CuLaPbS3 is a semiconductor. Its bandgap is around 1.5 eV.

Consider Cu2CdGeS3.2Se0.8, which has a bandgap of about 1.88 eV.